SrAl₁₂O₁₉ exhibits a forbidden gap of 7.6 eV.

In₂O₃ is a semiconductor whose forbidden gap is 2.8 eV.

AgIn0.95Sn0.05O2's forbidden gap is 2.05 eV.

Consider Ca₂P₂O₇, which has a forbidden gap of around 8.3 eV.